GaP0.2As0.8 and CuPS3 have bandgaps of 1.65 and 2.2 eV, respectively.